Zr5Si3 is a metal, with no band gap. The band gap of ZrTe5 is 0.07 eV. Another example is BaZrS3, with a band gap of 1.81 eV. The accepted value for the band gap of BaHf0.54Zr0.46S3 is about 1.94 eV. ZrSi is metallic, so its band gap is 0 eV. Ni21Zr8 has a band gap of 0 eV. It is a metal.